Ce3Sn
Bandgap: 0 eV

SnWO4 (α)
Bandgap: 1.7 eV

RbSnAsS5
Bandgap: 2.07 eV

Rb2Sn4S9
Bandgap: 2.56 eV